Nb5GaSn2 is a metallic conductor, and has no band gap.

The band gap of Cu0.59Ga0.575Ge0.42S2 is 2.41 eV.